Values from experiment

## Sn (Fd-3m, film, 3 nm, (111) face, 8 K): Approximate peak-to-peak splitting opened at the Dirac point of the topological surface state, by surface-interface hybridisation, when an alpha-Sn(111) film on InSb(111)A is thinned to 3 nm (none is resolved at 10 nm); not the fundamental band gap
Measured results
value: 200 meV

## Ga2O3 (C2/m, film): Activation energy of the shallow Ge donor in beta-Ga2O3 (depth of its level below the conduction band edge), at a donor concentration of 1.20e18 cm-3
Measured results
value: 14 meV

## SiC (P63mc, 6-layer polytype): Ionisation energy of the Ga acceptor on the hexagonal-like Si site of 6H-SiC: acceptor level measured upward from the valence-band maximum, dilute Ga doping
Measured results
value: 317 meV

## ZnTe (F-43m): Ionisation energy of the isolated Au acceptor on a Zn site in ZnTe: height of its level above the valence band maximum (measured 1s to 2p5/2 infrared line plus the 16.3 meV effective-mass binding of the 2p5/2 state)
Measured results
value: 267.97 meV